Band gap
- CuAlGaO4: 1.87 eV
- cadmium gallium sulfide (CdGa2S4): 3.44 eV
- CuGa0.25In0.75Se2: 1.13 eV
- InGaS3: 2.73 eV